SrNb2V2O11 is a semiconductor with a bandgap of about 2.01 eV.

Nb0.78Ta0.22CuO3 has a bandgap of 1.97 eV.

For CsNbWO6, $E_g$ = 3.5 eV.

Nb2N is a metal ($E_g$ = 0 eV).

Another example is FeNbO4, with a bandgap of about 2.05 eV.

SrBi2Nb2O9 is known to have a bandgap of around 3.43 eV.